| Crystal | Eg (eV) |
|---|---|
| CsLaGeS4 | 3.6 |
| LaFe4As12 | 0 |
| LaS1.86Se0.14 | 2.5 |
| LaErS3 | 1.6 |
| La3Ir3O11 | 0.06 |
| La2Ti2O7 | 3.8 |